For UGa₃, the gap is zero. Gd₃Sc₂Ga₃O₁₂ has a 6.4 eV gap. Ga1.8In0.2O3 is a wide-gap material with a gap of approximately 4.36 eV. How wide is the gap in Ga0.2In1.8Se3? It's 1.98 eV.